V5O9 exhibits a band gap of 0.2 eV. Lu0.5Tb0.5VO4 is characterized by a band gap of about 3.0 eV. Sr2CrNbO6 is a semiconductor whose band gap is 2.36 eV. The band gap of barium stannate (BaSnO3) is 3.1 eV. La3TaO7 has a wider band gap (4.6 eV) than YTaN2O (2.1 eV). For Pb3Nb2O8, the band gap is 2.72 eV. The band gap of Dy4O4Se3 is around 1.32 eV. Calcium ferrite has a 1.9 eV band gap. Ca3Cu2O4Cl2 is a semiconductor whose band gap is around 1.4 eV.